Sr2InO3CuS is a semiconductor with an energy gap of about 2.29 eV.

YVO3 is a semiconductor with an energy gap of about 1.7 eV.